| Crystal | Eg (eV) |
|---|---|
| Na(FeSb3)4 | 0 |
| Ba2FeSbS5 | 0.95 |
| Cs2FeP2Se6 | 2.02 |
| FeCr2O4 | 2.5 |